CeAl4Ni has a band gap of 0 eV. It is a metal. With a band gap of 2.25 eV, Al0.25Ga0.25In0.5P is a semiconductor. Lithium aluminide is a metal, with no band gap. (Al0.17Ga0.83)2O3 is a wide-gap material whose band gap is 4.98 eV. Ca5Al2Sb6 is a semiconductor. Its band gap is approximately 0.5 eV. ThAl3 has a band gap of 0 eV. It is a metal.